| Material | $E_g$ (eV) |
|---|---|
| Mo6I2S6 | 0 |
| Cd2P3I | 1.74 |
| cesium triiodide (CsI3) | 1.79 |
| Bi2BrIO2 | 1.86 |
| elemental iodine | 1.3 |
| BaPd(IO3)4 | 1.97 |